FeSi2 (Eg = 0.85 eV) is a semiconductor.

The accepted value for the energy gap of Cu1.97Zn0.98Ge0.09Si0.93Se4 is 2.04 eV.

FeSi possesses an energy gap of approximately 0.06 eV.

For Ca2Al3Si4, the energy gap is zero.

Cr5Si3 has no energy gap: it is a metal.

YCo9Si4 is a metal, with no energy gap.